HfSe3 is a semiconductor. Its bandgap is approximately 1.02 eV.

Ag2In2GeSe6 is known to have a bandgap of 1.55 eV.

Zn0.25Mn0.75Ga2Se4's bandgap is around 2.52 eV.

For MnSb2Se4, $E_g$ = 0.31 eV.

The valence and conduction bands of Cu2GeSe3 are separated by 0.78 eV.

KH3(SeO3)2 has a 4.88 eV bandgap.